{"formula": "C7H7BrO (P21, 295 K)", "source": "measured", "unit cell": "11.1 Å³ per atom"}
{"formula": "CaCrO3 (Pnma, powder, 295 K)", "source": "measured", "unit cell": "c = 5.29 Å"}
{"formula": "Sr2Sn (Pnma)", "source": "measured", "unit cell": "a = 8.4 Å, b = 5.38 Å, c = 10.08 Å, 37.9 Å³ per atom"}
{"formula": "Mn3WO6 (R-3)", "source": "measured", "unit cell": "a = 8.89 Å, c = 10.48 Å, 12.0 Å³ per atom"}
{"formula": "TbGe2Rh2 (I4/mmm)", "source": "measured", "unit cell": "a = 4.12 Å, c = 10.28 Å, 17.4 Å³ per atom"}
{"formula": "RbCeSe2 (R-3m, 153 K)", "source": "measured", "unit cell": "a = 4.39 Å, c = 23.66 Å, 32.9 Å³ per atom"}
{"formula": "ZrRu (Pm-3m)", "source": "measured", "unit cell": "a = 3.25 Å, 17.2 Å³ per atom"}
{"formula": "CsCuBi2S4 (Cmc21)", "source": "measured", "unit cell": "a = 4.07 Å, b = 14.21 Å, c = 14.57 Å, 26.4 Å³ per atom"}